Cesium hexachlorostannate(IV)'s band gap is approximately 3.9 eV.

It takes around 2.57 eV to lift an electron across the band gap of CsPbBr2Cl.

What is the band gap of thallium(I) chloride (TlCl)? It is 3.2 eV.

How wide is the band gap in C5H6ClN3O2? It's 2.87 eV.